Band gap
- Pb2Rh: 0 eV
- lead selenohypodiphosphate (Pb2P2Se6): 1.88 eV
- GePb4Se5: 0.35 eV
- lead(II) selenite (PbSeO3): 3.17 eV